The band gap is 1.6 eV for LaRhO₃, 0 eV for NpRh₃, 1.0 eV for RhP₂, 0 eV for LiRh, 0 eV for RhTe₂, 0 eV for NbRh, 0 eV for ZrRhSi, 0 eV for LuRh₅, 1.15 eV for RhAs₂ and 0 eV for TiRh₃.